compound & method & unit cell \\
\hline
LaInO3 (Pnma, orthorhombic perovskite, c, setting) & experiment & c = 8.214 Å \\
KSb (P21/c) & experiment & a = 7.156 Å, b = 6.917 Å, c = 13.355 Å \\
FeCu2SnS4 (I-42m) & experiment & a = 5.449 Å, c = 10.726 Å, 19.91 Å³ per atom \\
Cs3Fe2Cl9 (P63/mmc, powder, hexagonal, 1.6 K) & experiment & a = 7.178 Å, c = 17.637 Å \\
C12H11I3N2Pb (P21/c, 296 K) & experiment & 15.36 Å³ per atom \\
Sm4I6O (P63mc, 293 K) & experiment & c = 8.046 Å \\
AgAu9 (Fm-3m) & experiment & a = 4.084 Å \\
Ca3Cr2(SiO4)3 (Ia-3d) & experiment & a = 11.996 Å \\
KPH12CNO7 (P21/c, 293 K) & experiment & 9.24 Å³ per atom \\
C9H4Cl3IO (C2/c, 295 K) & experiment & a = 22.173 Å, b = 7.687 Å, c = 13.831 Å \\
Sb2Pd (Pa-3) & experiment & a = 6.464 Å, 22.51 Å³ per atom \\
TlPF6 (Fm-3m, 200 K) & experiment & a = 7.92 Å \\